ThSi₂ is a metal, with no band gap. ThTeO has a band gap of approximately 1.45 eV. ThBe₁₃ is a metallic conductor, and has no band gap. ThPS has a band gap of 0 eV. It is a metal. ThSO ($E_g$ = 2.22 eV) is a semiconductor. The band gap of Ir₃Th is 0 eV, as it is metallic.